Laboratory data

## Fe5SiB2 (I4/mcm, roughly, at 300 K, from magnetisation measurements)
Experimental results
magnetic anisotropy constant: 0.3 MJ/m³